MgB2 (P6/mmm) by measurement -> formation enthalpy -55.66 kJ/mol
HfAl0.82Zn2.18 (Pm-3m, 300 K) by measurement -> formation enthalpy -152.8 kJ/mol